Pt₃In₂ is a metal ($E_g$ = 0 eV). Take the gap of platinum(IV) sulfide (PtS₂) to be around 0.95 eV. Au0.5Pt0.5 is a metal ($E_g$ = 0 eV). Tl₂Pt₃ is a metal ($E_g$ = 0 eV). NiPtSi has no gap: it is a metal. What is the gap of U₂PtC₂? It has none, as it is a metal.